CeAl3Ni2 is a metal, with no band gap.

For CeRhSn, the band gap is zero.